| Crystal | Band gap (eV) |
|---|---|
| BaZr0.5Sn0.5O3 | 4.2 |
| Ba₃Si₆O₁₂N₂ | 5.25 |